What is the forbidden gap of CrBe12? It has none, as it is a metal. For beryllium selenide, E_g = 4.2 eV. BeAu is a metal (E_g = 0 eV). Be13Eu is a metal (E_g = 0 eV).